| Material | Band gap (eV) |
|---|---|
| UPd2Al3 | 0 |
| VN0.80 | 0 |
| PrV2Al20 | 0 |
| Lu0.5Ho0.5VO4 | 3.68 |
| KVO3 | 3.1 |
| YVO4 | 3.7 |